SiP
Band gap: 1.71 eV

Mn4Si7
Band gap: 0.6 eV

Sm2Te3
Band gap: 0.7 eV

Sm2CuO4
Band gap: 1.2 eV